With an energy gap of 2.32 eV, lead diiodide (PbI2) is a semiconductor. PbSe0.5Te0.5 is characterized by an energy gap of approximately 0.3 eV. What is the energy gap of Pb2V3Se5O18? It is 3.14 eV. BaPb3 is a metallic conductor, and has no energy gap. Pb4SeBr6 has an energy gap of around 1.6 eV. How wide is the energy gap in thallium lead iodide (TlPbI3)? It's around 2.3 eV. What is the energy gap of CuLaPbS3? It is 1.5 eV. YPd2Pb is a metal (E_g = 0 eV). For KPb2Br5, the energy gap is approximately 4.12 eV. SnPbO3 possesses an energy gap of 2.8 eV.